Cu₃Sn
Forbidden gap: 0 eV

calcium stannate
Forbidden gap: 4.4 eV